| Compound | Eg (eV) |
|---|---|
| SmZnAsO | 1.9 |
| InTlSnS₄ | 1.8 |